Measured properties

| formula | band gap [eV], measured |
|---|---|
| Zn0.8692Cd0.1308O (P63mc, optical transmission) | 2.8 |
| Hg2TeBr3 (P21/c, optical absorption edge) | 2.0 |
| ZnO0.955N0.045 (P63mc, film, diffuse reflectance) | 3.1 |
| CsAu (Pm-3m, film, photoemission yield and energy distribution) | 2.6 |
| KAgCdS2 (P-3m1, diffuse reflectance) | 1.9 |
| CaAlSiN3 (Cmc21) | 5.0 |
| HfGeTe4 (Cmc21, UV-vis-NIR absorption) | 0.6 |
| TiO2 (I41/amd, film, anatase, UV-visible transmittance) | 3.2 |
| Sn0.95Ti0.05O2 (P42/mnm, film, UV-visible transmittance) | 3.7 |
| CdIn2S4 (Fd-3m, powder, thiospinel, UV-vis/NIR diffuse reflectance (Kubelka-Munk)) | 2.3 |
| PbBr2 (Pnma, two-photon excitation spectroscopy, 8 K) | 4.1 |
| Cd0.83Zn0.17O (Fm-3m, film, ARPES) | 1.1 |
| In2Te3 (F-43m, polycrystal, spectroscopic ellipsometry) | 1.0 |
| TiO2 (I41/amd, film, anatase, optical transmittance) | 3.2 |
| Ni0.982Nb0.018O (R-3m, film, optical transmittance) | 3.7 |
| CuI (F-43m) | 3.1 |
| V2O3 (C2/c, film, monoclinic antiferromagnetic insulator, ellipsometry and reflectance, 100 K) | 0.5 |
| Sr3Ti2O7 (I4/mmm, powder, diffuse reflectance, 295 K) | 3.4 |
| HfS1.81Te0.19 (P-3m1) | 0.9 |
| Mg2Si (Fm-3m, film, 496 nm, Optical absorption) | 0.8 |
| Cs2AgBi0.1Sb0.9Br6 (Fm-3m, film, photothermal deflection spectroscopy) | 2.1 |
| InAg(WO4)2 (P2/c, nanostructure, UV-vis diffuse reflectance) | 3.1 |
| Si0.82Sn0.18 (Fd-3m, film, optical absorption edge) | 0.8 |
| GaP (F-43m, nanostructure, zincblende, monochromated low-loss STEM-EELS) | 2.3 |
| Ni0.994Nb0.006O (R-3m, film, optical transmittance) | 3.7 |
| In2S3 (I41/amd, film, beta, tetragonal defect spinel) | 2.1 |
| AgGaSe2 (I-42d, optical transmission edge) | 1.8 |
| CuInS2 (I-42d, chalcopyrite, optical absorption) | 1.6 |
| Ag3AuSe2 (I4132, powder, diffuse reflectance) | 0.9 |
| CsSnBr2Cl (Pm-3m, diffuse reflectance) | 2.1 |
| SnS (Pnma, XPS and inverse photoemission) | 1.1 |
| KCeSiS4 (P21, powder, diffuse reflectance) | 2.7 |